The bandgap is 1.8 eV for Ag2CrO4, 2.01 eV for Ag6PS5Cl, 1.85 eV for AgAlSnSe4, 4.17 eV for CsAgCl2, 1.32 eV for AgGaTe2 and 1.25 eV for Ag2BiO3.